Some typical values of the band gap are 2.16 eV for Zn0.1Cd0.9Te0.1S0.9 and 0 eV for Nb₃Te₄.